CrAs
Bandgap: 0 eV

Cr
Bandgap: 0 eV

CdCr2S4
Bandgap: 1.6 eV

Sb1.97Cr0.03Te3
Bandgap: 0.17 eV

BaCrO4
Bandgap: 2.63 eV

Cs2SnGeBr6
Bandgap: 1.9 eV